K₃Li₂Nb₅O₁₅'s band gap is 3.2 eV. The band gap of Nb0.875Ti0.125 is 0 eV, as it is metallic. NbPtGe is a metal ($E_g$ = 0 eV). It takes approximately 3.5 eV to lift an electron across the band gap of CsNbWO₆. The conduction band of NbBr₅ lies approximately 2.0 eV above its valence band. For CeNbO₄, the band gap is approximately 3.25 eV.